Eg(CsPb2Cl0.93Br4.07) = 3.88 eV.

Ba0.999Eu0.001ClI is characterized by a band gap of 6.26 eV.

Hg3AsS4Cl is known to have a band gap of about 2.41 eV.

CuBiSeCl2 is a semiconductor with a band gap of around 1.33 eV.

Ca3Fe2Cl2O5 has a band gap of 2.08 eV.

For CaCl2, Eg = 10.5 eV.